Another example is Tl3TaS4, with a band gap of around 2.6 eV.

Tl4PbTe3 is characterized by a band gap of 0.19 eV.

TlSn2I5 is characterized by a band gap of 2.14 eV.

Take the band gap of TlBiS2 to be 0.4 eV.